It takes around 1.63 eV to lift an electron across the forbidden gap of Ba2GaSe4. The conduction band of KPbBiSe3 lies 0.58 eV above its valence band.